The band gap of OsW2 is 0 eV, as it is metallic. Tungsten dichloride dioxide has a 2.8 eV band gap.